Values from experiment

composition & method & elastic constant C11 [GPa] \\
\hline
Pt (Fm-3m, 300 K) & experiment & 348.7 \\
BaF2 (Fm-3m, 300 K) & experiment & 88.5 \\
Si(NiO2)2 (Pnma, 293 K) & experiment & 238 \\
Ni3Al (Pm-3m, cubic L12) & experiment & 224.3 \\
Mg(OH)2 (P-3m1, brucite, trigonal, 300 K) & experiment & 156.7 \\
MgSiO3 (Pnma, orthorhombic perovskite (Pbnm), (Pbnm setting, 300 K) & experiment & 528 \\
Fe0.562Ni0.438 (Fm-3m) & experiment & 196 \\
UO2 (Fm-3m) & experiment & 389.3 \\